YGa5Co has a band gap of 0 eV. It is a metal. What is the band gap of Y2O2Bi? It has none, as it is a metal. $E_g$(Y6Ge2.5S14) = 1.71 eV. AgYSiS4 has a 3.18 eV band gap. How wide is the band gap in Ba2YInSe5? It's 2.31 eV. AgY is a metal, with no band gap.